The band gap is 2.3 eV for Al1.04In0.96P2, 0.18 eV for Al2(FeSi)3, 0 eV for UCoAl, 2.57 eV for Ba2AlSbS5, 3.1 eV for aluminum selenide and 9.0 eV for Al2O3 (sapphire).